How wide is the band gap in CsSn0.66Ge0.34Br3? It's approximately 1.9 eV.

For CsPb2Cl0.93Br4.07, Eg = 3.88 eV.